What is the bandgap of LaPt₂Si₂? It has none, as it is a metal. LaSb is a metal, with no bandgap. AgLa₃GeS₇ (E_g = 2.5 eV) is a semiconductor. KCuLa₂S₆ is a semiconductor with a bandgap of 2.4 eV.